VPtSi (Pnma, polycrystal) by measurement -> melting point 1658 K
SrHgGeSe4 (Ama2) by measurement -> melting point 1018 K
Cu (Fm-3m) by measurement -> melting point 1356 K
SbI3 (R-3) by measurement -> melting point 444 K
Cu2HgSnS4 (I-42m, polycrystal) by measurement -> melting point 1122 K
NaTl (Fd-3m) by measurement -> melting point 578 K
YVO4 (I41/amd) by measurement -> melting point 2083 K
RbPbI3 (Pnma, powder) by measurement -> melting point 654 K
BaHgGeSe4 (Ama2) by measurement -> melting point 1005 K
H2 (P63/mmc) by measurement -> melting point 13.8 K
Y2O3 (P63/mmc) by measurement -> melting point 2712 K
C10H7NOS2 (P21/c) by measurement -> melting point 478 K
MnP (Pnma) by measurement -> melting point 1413 K
NaI (Fm-3m) by measurement -> melting point 935 K
PrBi (Fm-3m) by measurement -> melting point 2073 K
La2Zn17 (R-3m) by measurement -> melting point 1247 K
ThC0.97 (Fm-3m) by measurement -> melting point 2773 K
KCSeN (P21/c, powder) by measurement -> melting point 428 K
NO2 (Im-3) by measurement -> melting point 261.9 K
Gd2.97Nd0.03Ga5O12 (Ia-3d) by measurement -> melting point 2003 K
AlSb (F-43m) by measurement -> melting point 1327 K
Ga2Se3 (F-43m, polycrystal) by measurement -> melting point 1283 K
GaAs (F-43m) by measurement -> melting point 1513 K
InSb (F-43m) by measurement -> melting point 800 K
WO3 (P4/nmm) by measurement -> melting point 1746 K
CuAlCl4 (P-42c) by measurement -> melting point 506 K
CuInSe2 (F-43m, polycrystal) by measurement -> melting point 1269 K
CH3Cl (Cmc21) by measurement -> melting point 176 K
AgCa (Cmcm) by measurement -> melting point 939 K
Pb2SO5 (C2/m) by measurement -> melting point 1250 K
GaI3 (P21/c) by measurement -> melting point 485.1 K
PuPb3 (Pm-3m) by measurement -> melting point 1411 K